Laboratory data

compound	value (experimental) [K per at.% Co]
Fe3Ge (P63/mmc, polycrystal): Approximate change in the spin-reorientation temperature (easy-plane ferromagnet below, easy c axis above) of hexagonal (Fe1-xCox)3.3Ge per 1% of the Fe replaced by Co, for x up to about 0.05 (negative means it falls; 383 K without Co)	-50